{"formula": "SrIrO3 (Pnma, film): Critical thickness below which SrIrO3 films on SrTiO3(001) turn from semimetallic to insulating: films of 4 pseudocubic unit cells (about 1.6 nm) or more are metallic, those of 3 and 2 cells are insulating", "source": "lab-measured", "value [pseudocubic unit cells]": 4}